Experiment gives RuSe2 (Pa-3, 298.15 K) a standard entropy of 80 J/(mol K).

Experiments find that CaMoO4 (I41/a, 298.15 K) has a standard entropy of 122 J/(mol K).

Experiment gives Rb2SnCl6 (Fm-3m, 298.15 K) a standard entropy of 378 J/(mol K).

Experiment gives FeCO3 (R-3c, 298.15 K) a standard entropy of 93 J/(mol K).